| Material | $E_g$ (eV) |
|---|---|
| Y₄GaSbS₉ | 2.06 |
| U₃Sb₄Co₃ | 0 |
| PbSbO₂Br | 2.67 |
| silver thioantimonite (Ag₃SbS₃) | 1.8 |